What is the band gap of yttrium monoselenide (YSe)? It has none, as it is a metal. How wide is the band gap in CuBiSeCl₂? It's around 1.33 eV. The band gap in CuSbPbS1.5Se1.5 amounts to around 1.06 eV. Consider GeS0.46Se0.54, which has a band gap of approximately 1.36 eV.